{"formula": "KLiSO4 (P63, powder, at 589 nm, in the basal plane)", "source": "lab-measured", "refractive index": 1.471}
{"formula": "ZnCO3 (R-3c, powder, at 589 nm, along c)", "source": "lab-measured", "refractive index": 1.63}
{"formula": "Bi2Ga4O9 (Pbam, at 580 nm, middle principal value)", "source": "lab-measured", "refractive index": 2.113}
{"formula": "NaIO4 (I41/a, powder, at 589 nm, along c)", "source": "lab-measured", "refractive index": 1.743}
{"formula": "YAlO3 (Pnma, at 620 nm, orthorhombic distorted perovskite (Pbnm), least principal value, 300 K)", "source": "lab-measured", "refractive index": 1.92}
{"formula": "ZnO (P63mc, at 600 nm, along c)", "source": "lab-measured", "refractive index": 2.0147}
{"formula": "WS2 (P63/mmc, at 1550 nm, in the basal plane)", "source": "lab-measured", "refractive index": 3.75}
{"formula": "RbCoCl3 (P63/mmc, at 589 nm, along c)", "source": "lab-measured", "refractive index": 1.74}